With a bandgap of 1.01 eV, Cu1.95Zn1.1Sn0.96Se4 is a semiconductor. How wide is the bandgap in Cu0.735Ga0.71Ge0.285S2? It's 2.11 eV. The accepted value for the bandgap of SrTmCuS₃ is 2.57 eV. The valence and conduction bands of Cu2CdGeS0.8Se3.2 are separated by 1.45 eV.